What is the band gap of As3Pd5? It has none, as it is a metal.

With a band gap of 0.9 eV, ZnAs is a semiconductor.

The valence and conduction bands of AsI3(S8)3 are separated by around 2.31 eV.

Another example is GeAs, with a band gap of around 0.8 eV.

Eu(ZnAs)2 has a band gap of around 1.12 eV.

E_g(RuAs2) = 0.8 eV.

Cu3AsS4 has a band gap of about 1.24 eV.

With a band gap of around 0.54 eV, In0.82Ga0.18As is a semiconductor.

With a band gap of 1.2 eV, IrSi3As3 is a semiconductor.

BaMn2As2 is a semiconductor. Its band gap is around 0.86 eV.